- TmMgGa (P-62m): unit cell (lab-measured) a = 7.18 Å, c = 4.38 Å
- H5C5N3O2 (P21/c, 296 K): unit cell (lab-measured) 9.6 Å³ per atom
- HoHg2 (P6/mmm): unit cell (lab-measured) a = 4.8 Å, c = 3.46 Å, 23.1 Å³ per atom
- Zr2Al3C4 (P63mc, powder): unit cell (lab-measured) a = 3.35 Å, c = 22.24 Å
- AgIO3 (Pca21): unit cell (lab-measured) a = 15.17 Å, b = 7.26 Å, c = 5.79 Å, 15.9 Å³ per atom
- AgBH8C6N2F4 (C2/c, 293 K): unit cell (lab-measured) 10.5 Å³ per atom
- NiAsRh (P4/nmm): unit cell (lab-measured) a = 3.55 Å, c = 6.16 Å, 12.9 Å³ per atom
- CsSnI3 (Pnma, film): unit cell (lab-measured) b = 12.35 Å, c = 8.61 Å
- LaInCu (P-62m): unit cell (lab-measured) a = 7.55 Å, c = 4.28 Å
- Mo8O23 (P2/c): unit cell (lab-measured) 14.2 Å³ per atom
- Ca1.017Mg0.916Fe0.070Mn0.006Zn0.001Si0.995O4 (Pnma, 298 K): unit cell (lab-measured) b = 6.38 Å
- Pb0.94Au1.94Ag0.12 (Fd-3m): unit cell (lab-measured) a = 7.93 Å